It takes 2.68 eV to lift an electron across the band gap of TlBr.

How wide is the band gap in RbPb₂Br₅? It's 3.51 eV.

What is the band gap of InBr? It is 2.13 eV.

Take the band gap of KBr to be 7.4 eV.

It takes around 4.85 eV to lift an electron across the band gap of NaBrO₃.

Cs₃Bi₂Br₉ exhibits a band gap of 2.54 eV.

Mo₆S₆Br₂ has no band gap: it is a metal.

The conduction band of GdBrH₂ lies 2.66 eV above its valence band.

It takes 2.62 eV to lift an electron across the band gap of Bi0.6Dy0.4VO4.

ZnBi₂O₆ possesses a band gap of approximately 1.8 eV.